Reported measurements

composition	value (experimental) [A]
Na (Im-3m, 300 K): Distance by which each Na atom is displaced from its ideal bcc site, along a body diagonal, in the I-43d (cI16) phase at 108 GPa and 300 K (16c site x = 0.044; x = 0 is bcc)	0.42
Sn (I41/amd, 298 K): Lattice constant a of the beta-Sn-type Sn-Ge solid solution held at 9.9 GPa (not an ambient-pressure value), with about 44% of Sn replaced by Ge as estimated from Vegard's law. The alloy decomposes on release below 0.9 GPa	5.28
AlNi (Pm-3m, (110) face): Rippling of the outermost layer of the clean NiAl(110) surface: height of the Al sites above the Ni sites (positive means Al lies further out toward the vacuum; zero for the truncated bulk)	0.22
SrTiO3 (Pm-3m, film): Smallest cubic lattice constant in a set of N-doped SrTiO3 films with 1-3% N relative to O (0.030-0.089 N per formula unit), expanded from 3.905 A in undoped bulk; anion vacancies and the substrate also contribute	3.911
CeO2 (Fm-3m, polycrystal): La-O nearest-neighbour bond length in CeO2 with 50% of the Ce replaced by La	2.448
BaTiO3 (Pm-3m, powder, 300 K): Zr-O nearest-neighbour bond length around Zr on the Ti site in cubic BaTi0.75Zr0.25O3 at 300 K (the same at 30% and 35% Zr)	2.1
BaTiO3 (R3m, film): Common in-plane pseudocubic lattice constant (+/-0.01 A) of a (001) BaTiO3/BaZrO3 superlattice of period 6.6 nm (64% BaZrO3 by thickness) at room temperature; between bulk BaTiO3's 3.992 A and bulk BaZrO3's 4.192 A	4.14
NiO (R-3m, powder): Cubic rock-salt lattice constant of NiO with 5% of the Ni replaced by Fe, down from 4.1852 A undoped	4.1818
CsHSO4 (P21/c, 293 K): O-H...O hydrogen-bond length (oxygen to oxygen) in monoclinic CsHSO4 with 24% of the S replaced by Se, at 293 K; the fully replaced CsHSeO4 has 2.603 A	2.608
CeO2 (Fm-3m, powder): Zr–O nearest-neighbour bond length around Zr on the Ce site in CeO2 with 10 mol% Zr (0.11 Å shorter than the host's Ce–O bond of 2.34 Å)	2.23
Ba2NiAg2(SeO)2 (I4/mmm, powder, 5 K): Lattice constant a (I4/mmm chemical cell; twice the Ni-O distance) of Ba2NiO2Ag2Se2 at 5 K in its G-type antiferromagnetic state, with neighbouring Ni spins antiparallel within each plane; the value itself, not a change on ordering	4.2095
Ca (Fm-3m, 740 K): Cubic lattice constant of calcium after the change from fcc to bcc, measured at 740 K and ambient pressure (the fcc phase in the same work has 5.5884 A at 299 K)	4.48
ZnGeN2 (Pna21, powder): Short in-plane orthorhombic lattice constant (a in standard Pna21) of ZnGeN2 with mostly disordered Zn and Ge, grown at 758 C; disorder lengthens it from 5.462 A in fully ordered material grown at 914 C	5.523
AsI3 (R-3, powder, 295 K): Lattice constant c (hexagonal axes) under a pressure of 101.6 kbar at room temperature; it shrinks from 21.415 A at ambient pressure	18.121
LaGaO3 (R-3c, powder, 1140 K): Lattice constant a (hexagonal axes) of high-temperature rhombohedral R-3c LaGaO3 with 27% of La replaced by Nd, measured at 1140 K; the value itself, not a change, and it includes thermal expansion	5.5523
TiZnO3 (R-3, powder): Shorter of the two (Zn,Mg)-O bond lengths, averaged over Zn and Mg on the shared site, in ilmenite ZnTiO3 with 80% of the Zn replaced by Mg (absolute length; 2.053 A at 20% Mg)	2.027
CuGeO3 (Pmma, powder, 78 K): Ni–O bond length to the four equatorial oxygens for Ni on the Cu site at 6% Ni, longer than the host's Cu–O bond of 1.942 Å	1.98
Sr2FeReO6 (I4/m, polycrystal, 295 K): Room-temperature cubic cell edge after half the Sr in Sr2FeReO6 is replaced by Ba (BaSrFeReO6): the lattice expands and the octahedral tilt vanishes, turning the tetragonal I4/m cell (a = 5.5613 Å, c = 7.9015 Å) into cubic Fm-3m, whose edge corresponds to √2·a and to c	7.9642
NbBO4 (I41/amd): B-O bond length of the BO4 tetrahedron in zircon-type NbBO4 with about 48% of the Nb replaced by Ta (earlier work quoted for comparison: 1.469 A in NbBO4, 1.472 A in TaBO4)	1.475
Fe3P (I-4, powder, 300 K): Lattice constant a under a hydrostatic pressure of 7.4 GPa (not uniaxial stress) at 300 K, down from 9.099 A at ambient pressure	8.976
Sr4Ti3O10 (I4/mmm, film): Out-of-plane lattice constant c (+/-0.04 A) of a 50 nm (001) Sr4Ti3O10 film epitaxial on LSAT. The substrate imposes biaxial in-plane compression, not uniaxial: nominally about -0.8% (negative is compressive), estimated from the lattice mismatch; the source does not report the film's in-plane lattice constant	28.24
GeTe (R3m, powder, 295 K): In-plane lattice constant of the doubled hexagonal cell (twice the standard a) at room temperature with 5% of Ge replaced by Sn, up from 8.332 Å in undoped GeTe	8.362
FeSe (P4/nmm, powder, 773 K): Lattice constant a at 773 K of the NiAs-type P63/mmc phase (Fe0.96Se) that forms on heating tetragonal FeSe	3.7565